Cu30Ni29Sn41 (P63/mmc, 298 K) | measured | formation enthalpy -2210 kJ/mol
Ti5Si4 (P41212) | measured | formation enthalpy -683 kJ/mol
Mg2Ni (P6222) | measured | formation enthalpy -39.57 kJ/mol
CeAl (Cmcm, powder, 300 K) | measured | formation enthalpy -92.01 kJ/mol
HfAl3 (I4/mmm, powder, 300 K) | measured | formation enthalpy -148 kJ/mol
KN3 (I4/mcm, 298 K) | measured | formation enthalpy -1.7 kJ/mol
EuCl3 (P63/m, powder) | measured | formation enthalpy -936.7 kJ/mol
Y2O3 (Ia-3, cubic) | measured | formation enthalpy -1905 kJ/mol
TlCuS (P4/nmm, 298 K) | measured | formation enthalpy -88.31 kJ/mol
Sb2O3 (Fd-3m, 298 K) | measured | formation enthalpy -715.9 kJ/mol
NaN3 (R-3m) | measured | formation enthalpy 21.25 kJ/mol
LiCu2O2 (Pnma, powder, 298 K) | measured | formation enthalpy -555.8 kJ/mol
HfAl1.24Zn1.76 (Pm-3m, 300 K) | measured | formation enthalpy -164 kJ/mol
Eu2Sn2O7 (Fd-3m) | measured | formation enthalpy -2889 kJ/mol
LiHg3 (P63/mmc, give or take 0.022, at 291 K) | measured | formation enthalpy -110 kJ/mol
NbB2 (P6/mmm) | measured | formation enthalpy -251 kJ/mol